Laboratory data

## V2O5 (Pmmn, powder): Upper limit of hydrogen content x in HxV2O5 (H absorbed into the lattice, not substituted for O) for the orthorhombic alpha phase alone; from this x upward a second orthorhombic phase, beta, appears
Measured results
value: 0.4 H atoms per V2O5 formula unit